Ti₂S has no forbidden gap: it is a metal.

Pb₂Ti₄O₉F₂ possesses a forbidden gap of around 3.0 eV.

The forbidden gap of TiOCl is around 1.8 eV.

It takes 3.18 eV to lift an electron across the forbidden gap of Ti0.993V0.007O2.